How wide is the gap in Tl₂S₅? It's 1.5 eV.

Tl₃Bi₃(PS₄)₄ has a gap of around 1.88 eV.

Tl₂Mo₆Se₆ is a metal (Eg = 0 eV).

Tl₂TeI₆ is characterized by a gap of approximately 1.47 eV.

Tl₂SiSe₃ is a semiconductor with a gap of 2.1 eV.

The gap in TlInS₂ amounts to about 2.2 eV.

Tl₅Te₃ has no gap: it is a metal.

CdTl₂Se₄ has a 0.84 eV gap.

Tl₄Sn₅S₁₂ exhibits a gap of around 1.51 eV.

TlInSe₂ has a gap of 1.21 eV.